LuCo2
Band gap: 0 eV

LuFeO3
Band gap: 2.06 eV

Cs2NaLu0.995Ce0.005Br6
Band gap: 6.46 eV

LuPd2Sn
Band gap: 0 eV

LuRuB2
Band gap: 0 eV

LiLu(MoO4)2
Band gap: 3.58 eV

LuSi
Band gap: 0 eV

CoLu3
Band gap: 0 eV

Lu2Si2O7
Band gap: 7.15 eV

LuFe2O4
Band gap: 0.5 eV